It takes 3.0 eV to lift an electron across the gap of Bi2Ti2O7.

ZnFe4CoO8 has a 1.31 eV gap.

Going from Sm2CuO4 to Gd2SO2, the gap rises from 1.2 eV to 4.6 eV.